Experiments find that V3Pt (Pm-3n) has a unit cell of a = 4.814 Å, 13.95 Å³ per atom.
Experiment gives BaYAgTe3 (Cmcm) a unit cell of a = 4.477 Å, b = 14.856 Å, c = 11.336 Å, 31.42 Å³ per atom.
Experiments find that Eu2C(NCl)2 (C2/m) has a unit cell of a = 9.62 Å, b = 4.23 Å, c = 7.222 Å.
Experiments find that Zn0.9843Mo0.0157O (P63mc, film) has a unit cell of a = 3.257 Å, c = 5.212 Å.
Experiments find that HfPt8 (I4/mmm, polycrystal) has a unit cell of a = 8.4 Å, c = 3.955 Å.
Experiment gives Co3Sn0.2In1.8S2 (R-3m, 298 K) a unit cell of a = 5.318 Å, c = 13.63 Å.
Experiment gives C12H8AgF6N6P (P-1, 110 K) a unit cell of 11.26 Å³ per atom.
Experiments find that Ba3B6H2O13 (Pc, 298 K) has a unit cell of 11.55 Å³ per atom.
Experiment gives SrMgH4 (Cmc21, powder, 295 K) a unit cell of a = 3.966 Å, b = 13.685 Å, c = 5.575 Å.
Experiment gives FeTe2 (Pnnm) a unit cell of a = 5.34 Å, b = 6.26 Å, c = 3.849 Å, 21.44 Å³ per atom.
Experiments find that C10H28Br4N2Pb (P21/c, 100 K) has a unit cell of 10.93 Å³ per atom.
Experiments find that KNpAgS3 (Cmcm, 296 K) has a unit cell of a = 4.058 Å, b = 13.989 Å, c = 10.422 Å, 24.65 Å³ per atom.
Experiments find that NdH3CSO7 (P43, 296 K) has a unit cell of a = 6.972 Å, c = 11.701 Å, 10.94 Å³ per atom.
Experiment gives Gd6Mg23C (Fm-3m, 298 K) a unit cell of a = 14.32 Å, 24.47 Å³ per atom.
Experiments find that Mn3ReO6 (P21/c, 120 K) has a unit cell of b = 5.387 Å.
Experiments find that Ce9Sb5O5 (P4/n) has a unit cell of a = 10.297 Å, c = 9.228 Å, 25.75 Å³ per atom.
Experiment gives Na3BP2 (P21/c) a unit cell of 23.12 Å³ per atom.
Experiment gives Na2Ti2Si2O9 (Pbcn) a unit cell of a = 8.976 Å, b = 5.081 Å, c = 14.518 Å, 11.04 Å³ per atom.
Experiment gives NaC3O5N9H10 (Pc, 153 K) a unit cell of 9.62 Å³ per atom.
Experiments find that YAlNi0.2Cu0.8 (P-62m, 300 K) has a unit cell of a = 7.017 Å, c = 4.038 Å.
Experiments find that HgH9C4SBr2 (C2/c, 293 K) has a unit cell of 13.53 Å³ per atom.
Experiment gives CoTa2O6 (P42/mnm, powder, trirutile, 300 K) a unit cell of a = 4.737 Å, c = 9.176 Å.
Experiments find that Cs2NiH2C4N4O (P61, 100 K) has a unit cell of a = 9.526 Å, c = 19.043 Å, 17.82 Å³ per atom.
Experiment gives TiGeTe6 (C2/m, 293 K) a unit cell of a = 13.97 Å, b = 3.875 Å, c = 17.409 Å.